{"formula": "RuO2 (P42/mnm, powder): Approximate electrical resistance (not resistivity) of a pressed RuO2 powder sample at 12.4 GPa, its minimum at the end of the rutile range, down from about 0.184 Ohm at 2.4 GPa; it includes grain-boundary scattering and depends only weakly on temperature (temperature of the value not stated)", "source": "experimental", "value [Ohm]": 0.152}